Some typical values of the energy gap are 3.5 eV for Sr2MnGe2O7, 10.4 eV for LiSrAlF6, 0 eV for Sr, 4.68 eV for Sr2Si5N8, 2.42 eV for SrHgGeSe4, 0 eV for SrRbFe4As4, 4.1 eV for SrS, 2.7 eV for SrGeO3 (Pm-3m), 2.88 eV for SrTb2S4 and 0.27 eV for Sr(ZnSb)2.